CdTiO3 has a 2.8 eV energy gap.

Ca2Sb2O2S3's energy gap is 2.36 eV.

KCaF3 has an energy gap of approximately 10.86 eV.

How wide is the energy gap in Ca0.95Mn0.05MoO4? It's 3.76 eV.

CsCa2Nb3O10 is characterized by an energy gap of 3.65 eV.

It takes about 8.3 eV to lift an electron across the energy gap of La2CaB10O19.

The energy gap in Ca0.999Eu0.001MgSi2O6 amounts to 7.9 eV.

CaRh2 is metallic, so its energy gap is 0 eV.

The accepted value for the energy gap of Ca4Bi6O13 is 2.82 eV.

CaSiN2 (orthorhombic) has an energy gap of about 4.16 eV.